Reported measurements

| formula | ordered moment [μB], measured |
|---|---|
| As2PdU (P4/nmm, at 8.7 K, by neutron diffraction, for U) | 1.69 |
| MnBi (P63/mmc, for Mn, 5 K) | 3.9 |
| Fe2O3 (Pna21, nanostructure, for Fe, 200 K) | 3.7 |
| DyNi2B2C (I4/mmm, at a low temperature, by neutron diffraction, on a polycrystal, for Dy) | 8.47 |
| Ba3CoSb2O9 (P63/mmc, 6-layer polytype, powder, for Co, 2.3 K) | 1.35 |
| MnPSe3 (R-3, give or take 0.15, at 15 K, by neutron total scattering, on a powder, for Mn) | 4.67 |
| Ca2SrFe2O5Cu2Se2 (I4/mmm, for Fe, 5.7 K) | 3.433 |
| Sc(MnSn)6 (P6/mmm, roughly, at 2 K, by neutron diffraction, for Mn) | 2.15 |
| PrPt (Cmcm, polycrystal, for Pr, 4.2 K) | 2.2 |
| ZrMn6Sn5.5In0.5 (P6/mmm, for Mn, 2 K) | 2.24 |
| SrLaMnO4 (I4/mmm, for Mn) | 3.3 |
| CeSb2Au (P4/nmm, for Ce, 2 K) | 1.8 |
| CeSiHRu (P4/nmm, powder, for Ce, 1.5 K) | 1.68 |
| Co2Ti0.2Nb0.8Al (Fm-3m, for Co) | 0.94 |
| CeIrAl4Si2 (P4/mmm, powder, tetragonal KCu4S3 type, for Ce, 3.2 K) | 1.41 |
| Sr2FeO4 (I4/mmm, the largest in a cycloid that falls to 1.9 μB, at 1.8 K, by neutron diffraction, on a powder, for Fe) | 3.5 |
| ErMnGe (Pnma, for Mn, 2 K) | 3.25 |
| CaMnBi2 (P4/nmm, powder, for Mn, 10 K) | 3.73 |
| NdSi2Rh2 (I4/mmm, give or take 0.15, at 4.2 K, by neutron diffraction, on a polycrystal, for Nd) | 3.25 |
| Nb2Cu3O8 (P-1, the larger of two copper sites' moments, at 1.6 K, by neutron diffraction, on a powder, for Cu) | 0.89 |
| CuF2 (P21/c, at 1.9 K, by neutron diffraction, on a powder, for Cu) | 0.75 |
| Fe2PO5 (Pnma, the larger of two iron sites, at 12.1 K, for Fe) | 4.22 |
| YFe3 (R-3m, polycrystal, for Fe, 2 K) | 1.77 |